Take the gap of Ba3Ge2O4Te3 to be 2.08 eV. The gap of TiGe2 is 0 eV, as it is metallic. What is the gap of Cu0.735Ga0.71Ge0.285S2? It is 2.11 eV. YNiGe3 is metallic, so its gap is 0 eV.